| formula | refractive index, experimental |
|---|---|
| Al2SiO5 (Pnma, at 589 nm, middle principal value) | 1.66 |
| BaTiSi3O9 (P-6c2, at 589 nm, in the basal plane) | 1.756 |
| ZnGeP2 (I-42d, at 10500 nm, in the basal plane) | 3.0738 |
| CsBr (Pm-3m, at 500 nm, 300 K) | 1.709 |